Experimental results

compound	unit cell (experimental)
Eu2MnNiO6 (P21/c, powder, 295 K)	a = 5.32 Å
Sr2FeClO3 (P4/nmm)	a = 3.92 Å, c = 14.3 Å, 15.7 Å³ per atom
SnH8C2Br3N (Pbca)	a = 12.17 Å, b = 12.31 Å, c = 12.31 Å, 15.4 Å³ per atom
CsCrAs2O7 (P21/c)	a = 7.91 Å, b = 10.08 Å, c = 8.64 Å
LaSnRh (P-62m, powder)	a = 7.49 Å, c = 4.22 Å
Rb2Mn(PS3)2 (P21/c, 293 K)	a = 6.16 Å, b = 12.31 Å
Ge0.6Sn0.4Bi4Te7 (P-3m1, 300 K)	a = 4.37 Å, c = 23.96 Å
La0.38Sm0.42Dy0.42Er0.40Gd0.38O3 (Ia-3, powder, C-type bixbyite, 300 K)	a = 10.86 Å
HoWClO4 (C2/m)	b = 7.23 Å
TaNbC2 (Fm-3m)	a = 4.45 Å
CaSn (Cmcm, base-centered orthorhombic Cmcm)	a = 4.81 Å, b = 11.54 Å, c = 4.35 Å
RbCuTeS3 (P21/c)	a = 7.43 Å, b = 10.53 Å, c = 8.23 Å
Cu3Pd0.020N (Pm-3m)	a = 3.81 Å
Sn0.99In0.02Ga0.02Te (Fm-3m, doped, cubic rock salt)	a = 6.32 Å
Ce16.3Ta0.6Co68.9Cu14.2 (P6/mmm, CaCu5-type hexagonal)	a = 4.93 Å, c = 4.03 Å
Na2C12O7N2H16S2Br2 (C2, 293 K)	11.9 Å³ per atom
TiRh (P4/mmm)	a = 2.99 Å, c = 3.35 Å, 15.0 Å³ per atom
ZnAs (Pbca)	a = 5.68 Å, b = 7.28 Å, c = 7.56 Å
NdEuCuS3 (Pnma, powder)	a = 11.04 Å, b = 4.07 Å, c = 11.41 Å
HgF (I4/mmm)	a = 3.66 Å, c = 10.9 Å, 18.3 Å³ per atom
C7H5F2NO (P21, 123 K)	10.3 Å³ per atom
NbCo2B (P21/c)	a = 9.19 Å, b = 6.43 Å, c = 6.31 Å
YPtSb (F-43m, powder)	a = 6.53 Å
Co2.434Zn16.934Mn0.632 (P62, hexagonal delta-phase, hP60, 293 K)	a = 11.27 Å, c = 7.72 Å
CeB2C2 (P4/mbm, powder, tetragonal, 300 K)	a = 5.39 Å, c = 3.86 Å
Au0.8In0.2 (P63/mmc)	a = 2.9 Å, c = 4.78 Å
KBe2BO3F2 (R-3c, 291 K)	a = 4.42 Å, c = 37.49 Å, 11.7 Å³ per atom
RbGaSb4 (Pnma, powder)	a = 10.53 Å, b = 4.21 Å, c = 18.1 Å
Gd5Mg5Al12Fe4Si6 (P4/mmm, 296 K)	a = 11.71 Å, c = 4.09 Å, 17.5 Å³ per atom
LiAsSe2 (Cc, 100 K)	21.7 Å³ per atom
NaYF4 (P-6)	a = 5.97 Å, c = 3.53 Å
H4CN (P21/c, 296 K)	7.0 Å³ per atom